It takes 3.65 eV to lift an electron across the band gap of ZrTiO₄.

$E_g$(Bi₂O₂(OH)(NO₃)) = 3.24 eV.

What is the band gap of CuSeO₃? It is around 3.9 eV.

Li₃PO₄ has a band gap of about 8.0 eV.

The accepted value for the band gap of YVO₄ is 3.7 eV.

Another example is La(OH)SO₄, with a band gap of about 5.18 eV.